For Cs2Sn0.25Ti0.75Br6, the forbidden gap is 1.81 eV. Cs₂Ag₂SnS₄ has a 2.72 eV forbidden gap. CsAl0.33W1.67O6 is a wide-gap material with a forbidden gap of 3.5 eV. Take the forbidden gap of Cs₂SnAs₂Se₉ to be approximately 1.45 eV.